SrGeOS₂ is known to have an energy gap of approximately 3.9 eV. With an energy gap of approximately 4.66 eV, Ba₂ScTaO₆ is a wide-gap material. Ca₃Al₂Ge₃O₁₂ is an insulator whose energy gap is around 6.0 eV. Another example is Ag₂O, with an energy gap of around 1.2 eV. The energy gap in SnO amounts to 0.7 eV. BaTi₄O₉ exhibits an energy gap of 3.7 eV. What is the energy gap of CuSeO₃? It is around 3.9 eV. LuPO₄ is characterized by an energy gap of 8.27 eV. NiCr₂O₄ is a semiconductor whose energy gap is 1.8 eV. Rb₂HC₃N₃O₃ (E_g = 4.96 eV) is a wide-gap material.